The valence and conduction bands of Sr0.93La0.07TiO3 are separated by 3.15 eV. What is the forbidden gap of La? It has none, as it is a metal.